The band gap is 4.52 eV for Sc(IO3)3, 0 eV for LaO, 1.07 eV for LaOMnAs, 1.43 eV for CaFeOS, 0.12 eV for V6O13, 6.0 eV for Sc2O3, 1.5 eV for CuFeO2, 3.6 eV for SrTi(PO4)2, 5.6 eV for LaAlO3 and 3.5 eV for CsIn0.33W1.67O6.